Table 2. Bandgap of some solids
Material	Eg (eV)
BaNb2P2O11	3.55
FeP4	0.32